Table 4. Bandgap of some solids
Material	Eg (eV)
NiMn	0
Ca2NiOsO6	0.33